YCo9Si4 is metallic, so its energy gap is 0 eV.

What is the energy gap of Rh4Sc5Si10? It has none, as it is a metal.

EuCu2SiS4 is known to have an energy gap of about 2.36 eV.

For SrAlSiH, the energy gap is 0.63 eV.

Consider Ca2MgSi2O7, which has an energy gap of approximately 7.0 eV.

Ce2Ni3Si5 has an energy gap of 0 eV. It is a metal.

With an energy gap of approximately 7.0 eV, Sr2MgSi2O7 is an insulator.

Ir4Lu5Si10 is a metal, with no energy gap.

It takes about 3.8 eV to lift an electron across the energy gap of Mn0.47Zn0.53SiN2.

For ScRuSi, the energy gap is zero.